The band-gap energy is 0 eV for LaSb, 0 eV for La3In, 1.26 eV for La3LuSe6, 0 eV for LaFeSiH, 3.0 eV for LaGaS2O, 0 eV for B2LaRh3, 3.12 eV for Sr0.97La0.03TiO3, 1.4 eV for La2MnNiO6, 0 eV for Ir3La7 and 2.7 eV for CaLa2S4.